The accepted value for the gap of K4Ce2Ta10O30 is 2.3 eV.

What is the gap of KBiSe2 (alloy)? It is 0.84 eV.

What is the gap of KSb5S8? It is 1.82 eV.

K2Ti6O13 has a 3.5 eV gap.

How wide is the gap in KV3O8? It's about 1.91 eV.

K2Hg6S7 is known to have a gap of about 1.51 eV.